Table 3. Band gap of some solids
Material	E_g (eV)
Li₃VO₄	3.87
Bi₄Ge₃O₁₂	4.1